Mg2SiO4 is an insulator whose gap is about 8.7 eV.

Another example is Te2P2O9, with a gap of 4.3 eV.

The gap is 2.27 eV in Bi2Zr2O7, against 2.22 eV in ThSO.